CsBe2BO3F2 is an insulator. Its band gap is 8.23 eV.

KBe2BO3F2's band gap is about 8.43 eV.

For LaF3, the band gap is around 9.7 eV.

ThNF has a 3.0 eV band gap.

The valence and conduction bands of LaSF are separated by 2.8 eV.

Another example is Sr3Ti2O5F4, with a band gap of 3.51 eV.

The band gap in NaSb3F10 amounts to 5.0 eV.

K2SbF2Cl3 has a 4.01 eV band gap.

Nb3O7F (Eg = 3.39 eV) is a wide-gap material.

The band gap in LiCaAlF6 amounts to 12.65 eV.